Measured properties

Pd3In (I4/mmm, powder, 320 K) by measurement -> formation enthalpy -213 kJ/mol
GeP (C2/m, 298 K) by measurement -> formation enthalpy -24 kJ/mol